CaNbO2N (Pnma, optical absorption edge) | measured | band gap 2.1 eV
TlSbP2Se6 (P21, powder, diffuse reflectance) | measured | band gap 1.68 eV
Al0.74Ga0.26As (F-43m, photoluminescence, 2 K) | measured | band gap 2.12 eV
CeO2 (Fm-3m, nanostructure, cubic fluorite, UV-vis spectroscopy) | measured | band gap 3.16 eV
RuSi0.5Ge0.5 (P213, electrical transport) | measured | band gap 0.2 eV
Gd0.96Eu0.04H3O3 (P63/m, nanostructure, UV-vis absorbance) | measured | band gap 5.68 eV
GaSe0.7Te0.3 (P63/mmc, optical absorption and photoluminescence) | measured | band gap 1.79 eV
Cd0.25Zn0.75S (P63mc, optical absorption) | measured | band gap 3.2 eV